The gap is 2.6 eV for CsCdGdSe3, 1.8 eV for CsCuBr3, 1.6 eV for Cs3Sb, 1.4 eV for CsCu5Se3, 3.38 eV for Cs2CdGe3S8, 2.65 eV for CsPbBr1.2Cl1.8, 2.15 eV for CsCuTeS3, 2.72 eV for Cs2Ag2SnS4, 2.55 eV for CsAgPSe3 and 2.12 eV for Cs2ZnSn3Se8.